Reported measurements

| compound | magnetic order, experimental |
|---|---|
| TbNi2B2C (I4/mmm, body-centred tetragonal LuNi2B2C type) | antiferromagnetic |
| NpPd3 (Pm-3m, in a G-type pattern of alternating ferromagnetic (111) planes, by neutron diffraction, on a quenched sample, at low temperature) | antiferromagnetic |
| CeNiAsO (P4/nmm, powder, tetragonal ZrCuSiAs type) | antiferromagnetic |
| EuPd2As2 (I4/mmm, down to 1.8 K, by magnetic susceptibility, on a single crystal) | antiferromagnetic |
| EuCu5 (P6/mmm, at low temperature) | ferromagnetic |
| Ge5Ni3Pr2 (Ibam, of the Pr moments, at low temperature, for Pr) | antiferromagnetic |
| MnH2SO5 (C2/c, by magnetisation measurements, on a powder) | antiferromagnetic |
| NdSbTe (P4/nmm, tetragonal ZrSiS-type) | antiferromagnetic |